Forbidden gap
- Ta₇Fe₃B₈: 0 eV
- Bi(BO₂)₃: 4.55 eV
- YbB₆: 0.3 eV
- B₄LuRu₄: 0 eV